| composition | unit cell, measured |
|---|---|
| TbMnO3 (Pnma) | a = 5.856 Å, b = 7.401 Å, c = 5.302 Å, 11.49 Å³ per atom |
| Mn2SnS4N4 (P-1, 100 K) | 21.97 Å³ per atom |